| Crystal | Band gap (eV) |
|---|---|
| CeIrIn5 | 0 |
| KCuCe2S6 | 1.8 |
| cerium orthovanadate (CeVO4) | 1.8 |
| cerium antimonide (CeSb) | 0 |
| cerium(III) sulfide | 2.0 |
| CeIrGe3 | 0 |
| CeRh | 0 |
| CePd5Al2 | 0 |
| CeRh3C | 0 |
| cerium scandate | 2.91 |